Measured properties

By experiment, one obtains for GdCrO3 (Pnma, polycrystal) a static permittivity of 27.1.
By experiment, one obtains for RbI (Fm-3m) a static permittivity of 4.94.
By experiment, one obtains for RbCoF3 (Pm-3m) a static permittivity of 6.14.
Measurements on CuBr2 (C2/m, along c, 80 K) yield a static permittivity of 8.1.
Measurements on GaCuS2 (I-42d, 5 K) yield a static permittivity of 8.5.
By experiment, one obtains for Pb0.937Sn0.063Te (Fm-3m, 1.6 K) a static permittivity of 1770.
By experiment, one obtains for Ar (Fm-3m) a static permittivity of 1.66.
By experiment, one obtains for Ga2O3 (C2/m, along a) a static permittivity of 10.11.
By experiment, one obtains for Li2B4O7 (I41cd, in the basal plane) a static permittivity of 8.9.
Measurements on RbMnF3 (Pm-3m) yield a static permittivity of 7.1.
By experiment, one obtains for ZnP2 (P21/c, along b) a static permittivity of 10.1.
By experiment, one obtains for Te (P3221, in the basal plane) a static permittivity of 30.
Measurements on PbHfO3 (Pbam, film, 75 nm, 298 K) yield a static permittivity of 186.
Measurements on SiC (P63mc, 4-layer polytype, along c) yield a static permittivity of 10.2.
Measurements on Mn2SiO4 (Pnma, along a) yield a static permittivity of 10.2.
Measurements on AgI (P63mc, along c, 213 K) yield a static permittivity of 6.8.
Measurements on ZnO (P63mc, along c) yield a static permittivity of 8.49.
By experiment, one obtains for Al0.88In0.12N (P63mc, along c) a static permittivity of 10.9.
By experiment, one obtains for Sr2Ti(SiO4)2 (P4bm, powder) a static permittivity of 14.
By experiment, one obtains for Sr2Nb2O7 (Cmc21, orthorhombic layered perovskite-related, n=4, along c, 300 K) a static permittivity of 43.
By experiment, one obtains for LiIO3 (P63, along c) a static permittivity of 6.4.
By experiment, one obtains for Y3Sc2Ga3O12 (Ia-3d) a static permittivity of 12.94.
Measurements on LiGaO2 (Pna21, along c) yield a static permittivity of 8.3.
Measurements on LiAl(SiO3)2 (C2/c, along b, by capacitance measurement at 1 MHz, on a single crystal) yield a static permittivity of 8.46.
By experiment, one obtains for Mg1.80Fe0.22SiO4 (Pnma, along c) a static permittivity of 7.16.
Measurements on CeVO4 (I41/amd, polycrystal) yield a static permittivity of 12.3.
Measurements on TbMnO3 (Pnma, along b, 300 K) yield a static permittivity of 17.66.
Measurements on BaTi2O5 (C2, along c) yield a static permittivity of 70.
Measurements on Sr5Nb4O15 (P-3c1, polycrystal, 93% dense) yield a static permittivity of 40.
Measurements on RbI (Fm-3m, 4.2 K) yield a static permittivity of 4.55.
By experiment, one obtains for EuCrO3 (Pnma, polycrystal) a static permittivity of 18.7.
Measurements on BaCO3 (Pnma, powder, 291 K) yield a static permittivity of 8.53.